Laboratory data

In the laboratory, H8C3N2O (P21/c, 297 K) shows a unit cell of 9.08 Å³ per atom.

In the laboratory, TiCl3 (P-31c) shows a unit cell of a = 6.143 Å, c = 11.718 Å, 23.93 Å³ per atom.

In the laboratory, Dy2Ti2O7 (Fd-3m, cubic pyrochlore, 289 K) shows a unit cell of a = 10.13 Å.

According to lab measurements, GaHO2 (Pnma, 293 K) has a unit cell of a = 9.791 Å, b = 2.973 Å, c = 4.517 Å, 8.22 Å³ per atom.

In the laboratory, MgH2SO5 (C2/c, 113 K) shows a unit cell of a = 6.865 Å, b = 7.668 Å, c = 7.606 Å.

According to lab measurements, USb3O2F17 (P21/c) has a unit cell of 16.91 Å³ per atom.

In the laboratory, AlH2PbO2F3 (P-1) shows a unit cell of 11.03 Å³ per atom.

In the laboratory, Pd16S7 (I-43m) shows a unit cell of a = 8.93 Å, 15.48 Å³ per atom.